The valence and conduction bands of CaCuO2 are separated by 1.5 eV. Another example is BaCeCuS3, with a band gap of 1.8 eV.